Experimental results

Li2Ca (P63/mmc, polycrystal, 295 K): relative increase of the electrical resistivity with hydrostatic pressure at room temperature, up to 0.76 GPa | experimental | value 13.3 %/GPa
BaIrO3 (C2/m, 9-layer polytype, powder, 295 K): relative change of the lattice constant b with pressure, up to 10 GPa at room temperature | experimental | value -0.18 %/GPa
NbSe2 (P63/mmc, along c, 3.5 K): Linear compressibility -dln(c)/dP of the c axis of 2H-NbSe2 under hydrostatic pressure between 4.6 and 8.6 GPa at 3.5 K (charge-density wave suppressed); positive means c shrinks | experimental | value 0.48 %/GPa